BaZr0.999Bi0.001O3 is characterized by an energy gap of around 4.9 eV.

E_g(K2BaSnS4) = 3.09 eV.